Forbidden gap
- iron vanadate: 2.1 eV
- Ba₃FeS₄Cl: 1.65 eV
- NaSn0.5Fe0.5S2: 1.5 eV
- iron(III) oxychloride: 1.9 eV